For TaBe12, the band gap is zero.

TaNi2Al is a metal ($E_g$ = 0 eV).

Mn4Ta2O9 is known to have a band gap of around 3.5 eV.

Na2Ta4O11 is known to have a band gap of approximately 4.3 eV.

For K3Ta3B2O12, $E_g$ = 4.0 eV.

For TaV2, the band gap is zero.